What is the bandgap of TlSbSe2? It is 0.82 eV. It takes 2.44 eV to lift an electron across the bandgap of Sr2Sb2S3O2. The bandgap of V3Sb is 0 eV, as it is metallic. The bandgap of SiSbTe3 is 0.6 eV. Bi3SbO7 and Sr(SbO3)2 have bandgaps of 2.71 and 5.0 eV, respectively. The valence and conduction bands of Sn2SbS2I3 are separated by 1.5 eV. Sn2SbSe2I3 is characterized by a bandgap of 1.22 eV. Platinum diantimonide (PtSb2) has a bandgap of about 0.1 eV. For antimony selenide iodide, the bandgap is 1.7 eV.